Values from experiment

As measured, Ag0.208Pd0.792 (Fm-3m, 123 nm) is found to have a unit cell of a = 3.937 Å.

LaPt1.85Ge2.15 (P4/nmm) was studied experimentally, and its unit cell equals a = 4.396 Å, c = 10.031 Å.

LiFeP2H2O6 (I-42d, 293 K) was studied experimentally, and its unit cell equals a = 10.594 Å, c = 9.971 Å, 11.66 Å³ per atom.

Li2SnS3 (C2/c, 296 K) was studied experimentally, and its unit cell equals 18.06 Å³ per atom.

KBS4Cl4O12 (Cc) was studied experimentally, and its unit cell equals 18.45 Å³ per atom.

As measured, LaAsTe (Pnma, 153 K) is found to have a unit cell of a = 7.835 Å, b = 4.172 Å, c = 10.299 Å.

Ti0.979Ga0.021O2 (I41/amd, film) was studied experimentally, and its unit cell equals a = 3.782 Å, c = 9.51 Å.

As measured, Ti0.9488Y0.0512O2 (I41/amd, nanostructure) is found to have a unit cell of a = 3.797 Å, c = 9.641 Å.